ZrRuAs is a metal, with no bandgap.

With a bandgap of 0.07 eV, ZrTe5 is a narrow-gap material.

Take the bandgap of BaHf0.331Zr0.669S3 to be about 1.88 eV.

For Zr3Ir, the bandgap is zero.

For Zr3Sn, the bandgap is zero.

ZrNi2Sn has a bandgap of 0 eV. It is a metal.

ZrS2 possesses a bandgap of approximately 1.68 eV.

ZrBe13 is a metallic conductor, and has no bandgap.

Zr5Re24 has no bandgap: it is a metal.

It takes around 2.8 eV to lift an electron across the bandgap of LaZrO2N.